CoIn₈Y₂ is a metallic conductor, and has no gap.

Y₃Fe₅O₁₂ is known to have a gap of 2.8 eV.

Y₃Os₄Ge₁₃ is a metal, with no gap.

Cs₂LiYCl₆ is an insulator whose gap is approximately 7.5 eV.

Take the gap of Sr₂YNbO₆ to be 3.9 eV.

Re₂Y has a gap of 0 eV. It is a metal.